Cr₃C₂ is metallic, so its gap is 0 eV.

LaCrSb₃ has a gap of 0 eV. It is a metal.

Cs₂Cr₃As₃ is a metal ($E_g$ = 0 eV).

CrSi₂ possesses a gap of 0.35 eV.